Ga2Se3 (sphalerite) possesses a band gap of about 1.98 eV. HoMo6Se8 is a metal, with no band gap. The conduction band of bismuth selenoiodide (BiSeI) lies 1.32 eV above its valence band. BaMo6Se8 is a metal, with no band gap. The band gap in Ag2In2GeSe6 amounts to around 1.55 eV. What is the band gap of Ba2GaSe4? It is around 1.63 eV.